ZrNb₆ is a metal, with no band gap.

Consider CrNbO₄, which has a band gap of approximately 2.39 eV.